Experimental results

According to lab measurements, FeSi (P213, 6.5 K) has an elastic constant C11 of 346.3 GPa.